Experimental results

## TiSi2 (Fddd, powder, along a): Anisotropy of the compression of C54 TiSi2 up to about 52 GPa: compressibility of the a axis on a relative scale where b is about 5 and c about 4 (a shrinks fastest and c slowest, so c/a and b/a both rise with pressure)
Measured results
value: 6 relative units (a:b:c about 6:5:4)